Forbidden gap
- NpNiSi₂: 0 eV
- Al₂NpPd₅: 0 eV
- Ca0.999Eu0.001MgSi2O6: 7.9 eV
- PbCrO₄: 2.3 eV
- CeNbO₄: 3.25 eV
- Li₄WO₅: 4.0 eV